Bi₂Ir has no bandgap: it is a metal. Ir₃Lu is a metal (E_g = 0 eV). IrSb₂ is a semiconductor. Its bandgap is around 0.98 eV. Ir₃La₇ is a metallic conductor, and has no bandgap. Ir₂Lu is metallic, so its bandgap is 0 eV. SrIrO₃ has a bandgap of 0 eV. It is a metal.